| Material | E_g (eV) |
|---|---|
| TeY | 0 |
| Sr2CdTeO6 | 3.8 |
| bismuth telluride iodide | 0.38 |
| CuTe2Cl | 1.2 |